Values from experiment

Measurements on ZnCr2O4 (Fd-3m, powder) yield a unit cell of a = 8.32 Å.
By experiment, one obtains for MgTa2O6 (P42/mnm, polycrystal) a unit cell of a = 4.72 Å, c = 9.21 Å.